Laboratory data

Ag3AsS3 (R3c): Slope dc/dx of the hexagonal lattice constant c with Sb fraction x in Ag3As(1-x)Sb(x)S3, from a linear fit across the series (positive: c grows as Sb replaces As; c = 8.7189 A at x = 0) | experimental | value 0.0059 A per Sb atom per formula unit
Ag3AsS3 (R3c): Slope da/dx of the hexagonal lattice constant a with Sb fraction x in Ag3As(1-x)Sb(x)S3, from a linear fit across the series (positive: a grows as Sb replaces As; a = 10.8433 A at x = 0) | experimental | value 0.2019 A per Sb atom per formula unit